For CsCdCeSe3, the band gap is 2.4 eV. Tl6SeI4 is a semiconductor with a band gap of 1.86 eV. Cu2BaSnSe4 possesses a band gap of approximately 1.72 eV. Consider PbBi2Se4, which has a band gap of 0.32 eV. The conduction band of Ba2GaSe4 lies 1.63 eV above its valence band. How wide is the band gap in RbHfCuSe3? It's 1.2 eV. YbMo6Se8 is a metal (E_g = 0 eV). It takes around 0.34 eV to lift an electron across the band gap of Tl4PbSe3. Another example is KPbBiSe3, with a band gap of around 0.58 eV. Sr3Ge2O4Se3 is a semiconductor whose band gap is approximately 2.96 eV.